ZnSnP₂ (chalcopyrite)'s band gap is 1.66 eV.

Ag1.5Cu1.5PS4 has a band gap of 2.37 eV.

The accepted value for the band gap of LiMgP is about 2.43 eV.

Al1.04In0.96P2 is a semiconductor. Its band gap is 2.3 eV.